As measured, Mg0.1Zn0.9O (P63mc, UV-vis transmission, 300 K) is found to have a band gap of 3.5 eV.
V4Ag2O11 (C2/m, nanostructure, UV-vis absorption) was studied experimentally, and its band gap equals 2.1 eV.
As measured, BaS (Fm-3m, film, UV-vis transmittance, 295 K) is found to have a band gap of 3.8 eV.
Al2In3P5 (P63mc, photoluminescence, 300 K) was studied experimentally, and its band gap equals 2.2 eV.
As measured, Al5C3N (P63/mmc) is found to have a band gap of 2.2 eV.
As measured, CuBr (F-43m, film, zincblende, spectroscopic ellipsometry, 300 K) is found to have a band gap of 3.0 eV.
As measured, Hg0.825Cd0.175Te (F-43m, zinc blende, far-infrared magneto-absorption with simplified Kane model fit, 2 K) is found to have a band gap of 0.005 eV.
SnS2 (P-3m1, nanostructure, 2H layered hexagonal, UV-vis absorption spectroscopy) was studied experimentally, and its band gap equals 2.2 eV.
AgSbSe2 (Fm-3m, spectroscopic ellipsometry) was studied experimentally, and its band gap equals 0.3 eV.
As measured, Sr2NiTeO6 (C2/m, powder, diffuse reflectance, 298 K) is found to have a band gap of 3.7 eV.
As measured, TlPbI3 (Cmcm, powder, diffuse reflectance, 295 K) is found to have a band gap of 2.2 eV.
As measured, Sn0.99Zn0.01S2 (P-3m1, doped, hexagonal layered, UV-vis absorption) is found to have a band gap of 2.2 eV.
As measured, Bi2S3 (Pnma, orthorhombic) is found to have a band gap of 1.3 eV.
As measured, Ga0.80In0.20As0.17Sb0.83 (F-43m, infrared transmission) is found to have a band gap of 0.6 eV.
BiNbO4 (P-1, powder, diffuse reflectance) was studied experimentally, and its band gap equals 3.4 eV.
As measured, Nb8Cu2O21 (C2/m, powder, UV-vis diffuse reflectance) is found to have a band gap of 1.6 eV.